The band gap of CsZn0.25W1.75O6 is approximately 3.5 eV.

ReO3 has no band gap: it is a metal.

The band gap of Sr2CuO3 (1.5 eV) is narrower than that of MgGeO3 (5.68 eV).

In2O3(ZnO)3 is a semiconductor whose band gap is about 2.6 eV.

LaMg0.6667Ta0.3333O3 possesses a band gap of 4.6 eV.

Ca0.95Mn0.05MoO4 is characterized by a band gap of 3.76 eV.

The conduction band of Ca5(PO4)2(SiO4) lies 5.16 eV above its valence band.

The band gap in K2Ce(PO4)2 amounts to about 2.46 eV.

The valence and conduction bands of AgCNO are separated by around 4.0 eV.